Pb2Rh is a metal (E_g = 0 eV).

What is the band gap of LaRhSb? It has none, as it is a metal.

CeRhSn2 is a metallic conductor, and has no band gap.

What is the band gap of LaRh2? It has none, as it is a metal.